The band gap is 0 eV for Os, 1.4 eV for OsSi2, 0 eV for IrOsY, 0 eV for OsTa, 0 eV for LaOs4P12 and 0 eV for OsZr.